Experimental results

Task: give the experimental result for CaIrSi3 (I4mm, powder, tetragonal, noncentrosymmetric CeRhSi3 type, 100 K).
Answer: unit cell a = 4.18 Å, c = 9.87 Å

Q: What unit cell has been measured for YV0.9P0.1O4 (I41/amd)?
A: a = 7.09 Å, c = 6.25 Å.

Q: What unit cell has been measured for KV2PO8 (P-1, 298 K)?
A: 13.7 Å³ per atom.

Task: give the experimental result for Mn17Si2C4 (P21/m, 293 K).
Answer: unit cell 10.8 Å³ per atom

Task: give the experimental result for Rh3Bi14 (Fddd, powder, orthorhombic Fddd).
Answer: unit cell a = 6.89 Å, b = 17.39 Å, c = 31.72 Å

Q: What unit cell has been measured for LuSiAu (P-6m2)?
A: a = 4.27 Å, c = 7.15 Å, 18.8 Å³ per atom.

Task: give the experimental result for CaCuAs (P63/mmc).
Answer: unit cell a = 4.18 Å

Task: give the experimental result for Ta0.25Mo0.75B2 (P6/mmm).
Answer: unit cell a = 3.08 Å

Q: What unit cell has been measured for ZnCr2O4 (I41/amd, powder, 6.9 K)?
A: a = 5.89 Å, c = 8.32 Å.

Q: What unit cell has been measured for LiMgAs (F-43m)?
A: a = 6.19 Å.

Task: give the experimental result for LaAgSb2 (P4/nmm, powder, tetragonal ZrCuSiAs-type, 300 K).
Answer: unit cell c = 10.89 Å

Task: give the experimental result for C4H5O4N2Cl (P21/c, 294 K).
Answer: unit cell 10.6 Å³ per atom

Task: give the experimental result for H8C2N4O3 (P21/c, 293 K).
Answer: unit cell 8.7 Å³ per atom

Q: What unit cell has been measured for PH15C6N2O3 (P212121, 293 K)?
A: a = 6.64 Å, b = 9.94 Å, c = 14.06 Å, 8.6 Å³ per atom.

Task: give the experimental result for H2CN2 (P21/c, 200 K).
Answer: unit cell 10.2 Å³ per atom

Task: give the experimental result for LaCrGe3 (P63/mmc, powder, 295 K).
Answer: unit cell a = 6.18 Å, c = 5.75 Å

Task: give the experimental result for FeNi2S4 (Fd-3m).
Answer: unit cell a = 9.46 Å, 15.1 Å³ per atom

Q: What unit cell has been measured for Al0.498Mn0.494Ni1.008 (Pm-3m)?
A: a = 2.91 Å.

Task: give the experimental result for Sn4BRh6 (P63/mmc).
Answer: unit cell a = 5.6 Å, c = 13.68 Å, 16.9 Å³ per atom

Task: give the experimental result for C2H6N10O2 (P-1, 153.15 K).
Answer: unit cell a = 4.75 Å, b = 5.89 Å, c = 6.7 Å

Q: What unit cell has been measured for IrPb (P63/mmc)?
A: a = 3.99 Å, c = 5.57 Å.

Q: What unit cell has been measured for Ni50Ti35Hf15 (P21/m, B19' monoclinic martensite, monoclinic setting, 300 K)?
A: a = 3.03 Å, b = 4.84 Å, c = 4.08 Å.

Q: What unit cell has been measured for EuMnBi2 (I4/mmm, tetragonal SrMnBi2-type, 300 K)?
A: a = 4.54 Å, c = 22.61 Å.

Task: give the experimental result for KZnF3 (Pm-3m).
Answer: unit cell a = 4.05 Å